| Compound | $E_g$ (eV) |
|---|---|
| IrZn₂ | 0 |
| iridium disulfide (IrS₂) | 0.9 |
| HfIrSi | 0 |
| Zr₂Ir | 0 |